Reported measurements

composition & method & value [In fraction x] \\
\hline
LaAg (Pm-3m): Indium fraction x on the Ag site of LaAg1-xInx above which the cubic CsCl-type crystal is observed to undergo a martensitic transformation (lower bound, x > 0.05) & experiment & 0.05 \\